What is the band gap of HfSe3? It is around 1.02 eV. The band gap of CuAl0.5Ga0.5Se2 is about 2.21 eV. Ga2Se0.3Te2.7's band gap is approximately 1.15 eV. The valence and conduction bands of Cd3Se3O10 are separated by approximately 4.39 eV. GeS0.46Se0.54 has a band gap of about 1.36 eV. TlGaSe2 and SiSe2 have band gaps of 1.93 and 2.4 eV, respectively. The band gap of LaSe is 0 eV, as it is metallic. With a band gap of 2.64 eV, BaGa4Se7 is a semiconductor. K2Zn3Se4's band gap is around 3.0 eV.